E_g(LiNiO2) = 0.4 eV. For Li2PbSiS4, E_g = 2.51 eV. Li4CdSn2S7 has a 2.59 eV bandgap. The conduction band of Li3CuO3 lies 0.88 eV above its valence band. Cs2LiYCl6 (E_g = 7.5 eV) is an insulator. With a bandgap of approximately 3.02 eV, LiLa3GeS7 is a wide-gap material.